For Ba₂FeBiS₅, $E_g$ = 1.28 eV. Bi1.1Sb0.9Te2S possesses a band gap of 0.36 eV. TlS₂ ($E_g$ = 1.4 eV) is a semiconductor. RbCuZrS₃ is a semiconductor with a band gap of 1.44 eV. The band gap of ditin trisulfide is around 1.1 eV. Cu₃PS₃Se's band gap is around 2.06 eV. CsCu₅S₃ is a semiconductor with a band gap of 1.41 eV. SrY₂S₄ possesses a band gap of approximately 3.1 eV. Vanadium tetrasulphide (VS₄) exhibits a band gap of approximately 1.0 eV. Rb₂Gd₄Cu₄S₉ is a semiconductor whose band gap is 1.94 eV.